Ba4Hf1.056Zr2.944S12 is characterized by a bandgap of 1.88 eV.

ZrAl3 is a metallic conductor, and has no bandgap.

BaZr0.8Sn0.2O3 has a 4.5 eV bandgap.

ZrSe2 is known to have a bandgap of 1.2 eV.